The valence and conduction bands of Cs2TiBr2I4 are separated by 1.04 eV. Cs2TiAg2S4 possesses a forbidden gap of 2.44 eV. Ti(SnO2)2 possesses a forbidden gap of approximately 1.5 eV. The forbidden gap of CeTiGe is 0 eV, as it is metallic. Ti5S has a forbidden gap of 0 eV. It is a metal. Li2Ti6O13 is a wide-gap material whose forbidden gap is around 3.52 eV.